Experimental results

By experiment, one obtains for Ca0.3Zr0.3Dy1.4Ti2O7 (Fd-3m, cubic pyrochlore) a unit cell of a = 10.11 Å. Measurements on Ho3CrB7 (Cmcm) yield a unit cell of a = 3.42 Å, b = 15.71 Å, c = 9.3 Å, 11.4 Å³ per atom. By experiment, one obtains for Na2AuAs (Cmcm) a unit cell of a = 8.87 Å. Measurements on LiBC (P63/mmc, powder, hexagonal layered, ordered B-C layers, 300 K) yield a unit cell of a = 2.75 Å, c = 7.05 Å.